Energy gap
- Ga0.832In0.168As0.134Sb0.866: 0.56 eV
- Ba5In4Bi5: 0 eV
- In0.14Ga0.86Sb: 0.55 eV
- AgIn5S8: 1.8 eV
- HgGaInS4: 2.41 eV
- InSn: 0 eV